By experiment, one obtains for C10H2F4 (P21/c, 180 K) a unit cell of a = 6.11 Å, b = 11.46 Å, c = 5.76 Å.
Measurements on Li2Pd3B (P4332) yield a unit cell of a = 6.75 Å.
Measurements on Bi2S3 (Pnma, powder) yield a unit cell of c = 11.17 Å.
By experiment, one obtains for Sr2La2Ni(WO6)2 (R-3, powder, 293 K) a unit cell of a = 5.59 Å, c = 26.56 Å.